B6P is a wide-gap material whose band gap is approximately 3.3 eV.

TiOsP is a metal (Eg = 0 eV).

Another example is GaInP2, with a band gap of about 1.9 eV.

GaPO4 and LaPO4 have band gaps of 7.1 and 8.7 eV, respectively.

The band gap in Cs2InP2S7 amounts to around 3.24 eV.